Band gap
- Er₂S₃: 2.58 eV
- ErAgGe: 0 eV
- Er(FeGe)₂: 0 eV
- RbEr₂AsS₇: 2.42 eV
- ErMo₆Se₈: 0 eV
- CsEuAsS₃: 2.0 eV
- Eu₃S₄: 1.7 eV
- EuH₂: 1.85 eV
- ZnEuGeS₄: 2.26 eV
- KEuGeS₄: 1.71 eV